Reported measurements

| compound | value [Å/GPa], measured |
|---|---|
| CaC6 (R-3m, polycrystal, 295 K): pressure coefficient of lattice constant a, da/dP (linear fit, 0.1 to 9 GPa) | -0.0038 |